composition, source, value [1e-4 eV/MPa]
"SnS (Pnma): Hydrostatic pressure coefficient dE/dP of the lowest direct gap (Lambda4 to Lambda4, light polarised along the source's in-layer b axis; one value, uncertain by about 8%, is given for both SnS and SnSe); negative means the gap narrows under compression", measured, -1.3